The band gap is 0 eV for tungsten diphosphide, 3.5 eV for CsAl0.33W1.67O6, 2.8 eV for tungsten dichloride dioxide (WO2Cl2) and 0 eV for Be22W.